Some typical values of the band gap are 2.38 eV for Li2SnS3, 1.22 eV for Pb0.8Sn0.2S, 1.53 eV for SnS0.8Se1.2, 0.93 eV for Cu2Sn3S7, 0 eV for CeRhSn2 and 0.9 eV for SnSe.